Forbidden gap
- titanium diberyllide: 0 eV
- LiBi₄Nb₃O₁₄: 3.0 eV
- Ba₅In₄Bi₅: 0 eV
- bismuth germanate (Bi₄Ge₃O₁₂): 4.1 eV
- ZnBi₁₂O₂₀: 2.69 eV
- Bi2Te1.5S1.5: 0.2 eV